GdBrH2 is a semiconductor with a band gap of about 2.66 eV.

With a band gap of around 2.06 eV, Tl2TeBr6 is a semiconductor.

How wide is the band gap in LaBr3? It's 5.3 eV.

The band gap in Cs2Sn0.5Ti0.5Br6 amounts to 1.82 eV.

NbBr5 exhibits a band gap of around 2.0 eV.

Rb2ZrCl4Br2 has a 3.78 eV band gap.

For LaBrC, the band gap is zero.

It takes about 1.88 eV to lift an electron across the band gap of BiSBr.

UBi2 is metallic, so its band gap is 0 eV.

BaBi2Nb2O9 is known to have a band gap of about 3.3 eV.